Reported measurements

composition & method & value [GPa] \\
\hline
Al2CdS4 (I-4, powder): Resistance of the cell volume of defect-chalcopyrite CdAl2S4 to compression under pressure: bulk modulus -V dP/dV from the equation of state of the tetragonal phase, which persists to 9 GPa & experiment & 44.6 \\
BaSnO3 (Pm-3m, powder): Zero-pressure bulk modulus, -V dP/dV, describing how the cubic cell of BaSnO3 shrinks under hydrostatic pressure at room temperature, from a third-order Birch-Murnaghan fit up to about 49 GPa with B0' = 5.4 and V0 = 69.62 Å3 & experiment & 176 \\
NiPS3 (C2/m, powder, monoclinic layered (LP) to slipped monoclinic (HP-I)): onset of structural transition LP (C2/m) to HP-I (C2/m, a/3 layer slip); complete near 20 GPa & experiment & 15 \\
Sn (Im-3m, body-centered cubic to hexagonal close-packed, 300 K): bcc to hcp on compression at room temperature & experiment & 157 \\
NiI2 (R-3m, powder, rhombohedral R-3m layered, 200 K): rhombohedral to monoclinic, from peak splitting & experiment & 15 \\
SrN6 (Fddd): Volume response of Sr(N3)2 to pressure, given as the bulk modulus B0 = -V dP/dV (positive: the cell shrinks as pressure rises) & experiment & 49.1 \\
YVO4 (I41/amd): Pressure at which zircon-type YVO4 (I41/amd) transforms to the scheelite type (I41/a) on compression, seen as a sudden drop of the band gap & experiment & 7.4 \\
Mg2Ge (Fm-3m): Approximate pressure, on compression, at which cubic antifluorite (Fm-3m) Mg2Ge changes to the anti-cotunnite (Pnma) phase, which is metallic (no band gap); the transition was inferred from electrical resistivity, not from diffraction & experiment & 9.5 \\
CsGeI3 (R3m): Pressure (compression in a diamond anvil cell, not biaxial strain) at which the rhombohedral angle of R3m CsGeI3, rising continuously from 88.61 degrees at ambient pressure, reaches 90 degrees and the crystal becomes cubic Pm-3m; approximate & experiment & 2.5 \\
GaSe (P-6m2, layered hexagonal to rock salt, 300 K): onset of hexagonal to rock salt transition on compression & experiment & 22 \\
Cu (Fm-3m, powder): Hydrostatic pressure per unit fractional decrease of the cell volume of fcc copper (bulk modulus, -V dp/dV), from a linear fit of cell volume against pressure between 5 and 33 MPa (positive means the volume falls as pressure rises; uncertainty 13 GPa) & experiment & 139 \\
Si3N4 (P63/m, powder): Resistance of the beta-Si3N4 cell volume to pressure, K0 = -V dP/dV at zero pressure, from a Birch-Murnaghan fit (K0' fixed at 4) to room-temperature compression up to 37 GPa; positive means the volume shrinks (uncertainty 2 GPa) & experiment & 273 \\
YSe (Fm-3m, powder): Zero-pressure bulk modulus B0 = -V dP/dV of rock-salt YSe, from the shrinking of the cell volume between 0 and 23 GPa (Birch-Murnaghan fit with B0' fixed at 4.0; uncertainty 2 GPa) & experiment & 82 \\
CaRbFe4As4 (P4/mmm, powder, half-collapsed to fully-collapsed tetragonal): half-collapsed to fully-collapsed tetragonal (As-As bonding across Rb layer) & experiment & 22 \\
La4Ni3O10 (P21/c, powder, monoclinic to tetragonal, 300 K): P21/a to I4/mmm, lower bound of the 12.6-13.4 GPa range & experiment & 12.6 \\
Hg3Te2Cl2 (I213, cubic I2_13 to rhombohedral R3, 300 K): I2_13 (phase I) to polar R3 (phase II), in helium & experiment & 15.5 \\